HgMg2
Band gap: 0 eV

Cd4HgTe5
Band gap: 1.05 eV

Cs4HgSe4HO0.5
Band gap: 1.7 eV

CuHgSCl
Band gap: 1.52 eV